The bandgap is 4.9 eV in Yb2O3, against 1.6 eV in LaYbS3.

ZnYb2S4 exhibits a bandgap of 2.5 eV.

YbIn5Co is metallic, so its bandgap is 0 eV.

YbZnSn is a metal (Eg = 0 eV).

NaYbSe2 is characterized by a bandgap of about 1.9 eV.